Ag2ZrF2(SeO3)2 ($E_g$ = 3.12 eV) is a wide-gap material.

PrAg2In is a metal, with no band gap.

The conduction band of CsZnAgS2 lies about 2.12 eV above its valence band.

For Ag2CdSiS4, $E_g$ = 2.56 eV.